Some typical values of the energy gap are 0.65 eV for KSnAs, 1.41 eV for SnS0.4Se1.6, 2.16 eV for Cs2CdSn3Se8, 3.25 eV for BaZnSnS4, 2.0 eV for SnIn4S8 and 2.4 eV for BaSnS2.